NaO (P-62m) was studied experimentally, and its unit cell equals a = 6.208 Å, c = 4.46 Å, 12.40 Å³ per atom.
MnBi2Te4 (R-3m) was studied experimentally, and its unit cell equals a = 4.334 Å, c = 40.91 Å, 31.69 Å³ per atom.
As measured, HPbIO (Pnma) is found to have a unit cell of a = 7.824 Å, b = 4.211 Å, c = 10.472 Å, 21.56 Å³ per atom.
As measured, MgNi3C0.965 (Pm-3m, 295 K) is found to have a unit cell of a = 3.81 Å.
As measured, BaSnO3 (Pm-3m, powder) is found to have a unit cell of a = 4.13 Å.
As measured, Na2Fe2S2O (I4/mmm, powder) is found to have a unit cell of a = 4.032 Å, c = 14.077 Å.
As measured, Na4SnS4 (P-421c, powder) is found to have a unit cell of a = 7.847 Å, c = 6.958 Å.
As measured, LaRu2P2 (I4/mmm, tetragonal ThCr2Si2-type) is found to have a unit cell of c = 10.66 Å.
CuIn0.775Zn0.225Se2 (I-42d, film) was studied experimentally, and its unit cell equals a = 5.784 Å, c = 11.609 Å.
Gd4Si3S12 (P21/c) was studied experimentally, and its unit cell equals 22.93 Å³ per atom.
As measured, GeSe (Pnma, powder) is found to have a unit cell of a = 10.818 Å, b = 3.833 Å, c = 4.388 Å.
BaH2O2 (P21/c, 100 K) was studied experimentally, and its unit cell equals 12.37 Å³ per atom.